FePSe3 is characterized by a forbidden gap of 1.3 eV.

Ferric titanate has a 2.2 eV forbidden gap.

Elemental iron has no forbidden gap: it is a metal.

FeC2(SN)2 exhibits a forbidden gap of 3.2 eV.

With a forbidden gap of approximately 0.16 eV, BaFe2S3 is a narrow-gap material.

For CaFe4Sb12, the forbidden gap is zero.

Gadolinium orthoferrite (GdFeO3) has a forbidden gap of approximately 2.21 eV.

For AlFe, the forbidden gap is zero.

Iron diphosphide (FeP2) ($E_g$ = 0.37 eV) is a narrow-gap material.

The accepted value for the forbidden gap of Nb3O7F is approximately 3.39 eV.